compound, source, value [A]
"Na2Mg(CO3)2 (R-3): Mg-O bond length under 5.95 GPa of hydrostatic pressure at room temperature, down from 2.077 A at zero pressure", measured, 2.032
"Sb2Te3 (R-3m, film): Cr-Te nearest-neighbour bond length (six Te neighbours) of Cr substituting on the Sb site in Sb1.68Cr0.32Te3", measured, 2.776
"SnSe (Pnma, film): In-plane hexagonal lattice constant of the (111) plane of rocksalt SnSe (nearest Sn-Sn distance in that plane, equal to the cubic constant over root 2 if undistorted), in an epitaxial film", measured, 4.28
"In2O3 (Ia-3, powder): Mean first-shell Sn-O bond length around Sn substituting for In, averaged over both cation sites, at 2.9 cation % Sn in In2O3 reduced in CO/CO2 (In-O in the same sample is 2.187 A)", measured, 2.08
"MoO3 (Pnma): Lattice constant b (in the layer, the monoclinic unique axis) of the metastable high-pressure P21/m phase MoO3-II; the matching in-layer axis of ordinary Pnma alpha-MoO3 is 3.696 A", measured, 3.687
"NbBO4 (I41/amd): B-O bond length of the BO4 tetrahedron in zircon-type NbBO4 with about 48% of the Nb replaced by Ta (earlier work quoted for comparison: 1.469 A in NbBO4, 1.472 A in TaBO4)", measured, 1.475
"K2SnCl6 (Fm-3m, powder, P21/n setting): Lattice constant a of monoclinic K2SnCl6 in the P21/n setting of P21/c (corresponds to cubic a divided by sqrt 2)", measured, 7.02
"AlV2O4 (Fd-3m, powder, 300 K): Approximate displacement of V atoms from their ideal sites, from V3 and V4 cluster formation, in rhombohedral (R-3m) AlV2O4 at 300 K; it falls smoothly on heating through the 700 K transition to about 0.1 A of local disorder in the cubic Fd-3m phase at 1100 K", measured, 0.2
"TiTe2 (P-3m1, 297 K): Site-averaged (Ti,Hf)-Te bond length in Ti0.25Hf0.75Te2, that is TiTe2 with 75% of the Ti replaced by Hf, at 297 K (the length itself, not a change)", measured, 2.8472
"Bi2TeSe2 (R-3m, powder): Lattice constant c (hexagonal axes) of rhombohedral Bi2Se2Te compressed to 7.9 GPa", measured, 27.66
"NaAlSi (P4/nmm, powder, 295 K): Lattice constant c under a pressure of 2.2 GPa at room temperature (absolute value; down from 7.40 Å at 0.25 GPa)", measured, 7.25
"AgBr (Fm-3m): Cubic lattice constant a of rocksalt AgBr under a pressure of 3.9 GPa, down from 5.7721 A at zero pressure", measured, 5.6344
"GaN (F-43m, film): Distance from a Cr atom on a Ga site to its second-neighbour Ga atoms in zinc-blende GaN with about 0.5% of Ga replaced by Cr (absolute distance, not a change; the source's table gives 3.18 A and its text 3.20 A)", measured, 3.18
"GaS (P63/mmc, 3-layer polytype, film): In-plane lattice constant a of GaS in the rhombohedral R-3m phase (hexagonal axes; the value itself, not a shift), slightly larger than the 3.587 A measured for the P63/mmc (2H) phase in the same work", measured, 3.594
"C22H14 (P-1, powder): Lattice constant a (shortest axis) of pentacene at 4.96 GPa hydrostatic pressure, down from 6.256 A at ambient pressure", measured, 5.858
"Sr(FeAs)2 (I4/mmm, powder, 295 K): Interlayer As-As distance in SrFe2As2 at 19.6 GPa hydrostatic pressure and room temperature, shortened from 3.41 A at ambient pressure", measured, 2.59
"NaAlSi (P4/nmm, powder, 295 K): Lattice constant a under a pressure of 5.2 GPa at room temperature (absolute value; down from 4.16 Å at 0.25 GPa)", measured, 4.05
"Sr2CrReO6 (Fm-3m, film): Average out-of-plane lattice constant c (double-perovskite cell) under roughly 1% tensile (001) biaxial strain, in-plane a = 7.872 A, c/a = 0.992; the relaxed part of the same film has a = 7.812 A and c = 7.830 A", measured, 7.81
"W2C (P-31m): Lattice constant a of the metastable orthorhombic (zeta-Fe2N type, Pbcn) form of W2C at room temperature; this axis corresponds to c of the hexagonal tungsten sublattice and of the P-31m form", measured, 4.719
"CrTe (P63/mmc, powder, 298 K): Lattice constant c of Cr-deficient NiAs-type Cr0.875Te in the ferromagnetic state at 298 K. It is smaller than the 6.2544 A of the paramagnetic state at 400 K, across the Curie point near 350 K (thermal contraction not subtracted)", measured, 6.2405
TiO2 (I41/amd): Lattice constant a of TiO2 in the rutile structure (P42/mnm); anatase has a = 3.785 A and c = 9.514 A, measured, 4.593
"Ca2SiO4 (Pnma, powder, 1818 K): Lattice constant a at 1545 C of alpha-Ca2SiO4, the hexagonal form (two formula units per cell) that orthorhombic Ca2SiO4 becomes on heating. Refined as orientationally disordered P63/mmc; the same phase is also described in P-3m1. An absolute value, not a change", measured, 5.532
"ZrO2 (P42/nmc, powder, 295 K): Lattice constant c of tetragonal zirconia with 3 mol% Y2O3 under 12.4 GPa of hydrostatic pressure, down from 5.173 A at zero pressure", measured, 5.042
"SiC (F-43m, powder): Cubic lattice constant of rocksalt SiC, formed from zinc blende, at 66.6 GPa and room temperature", measured, 3.812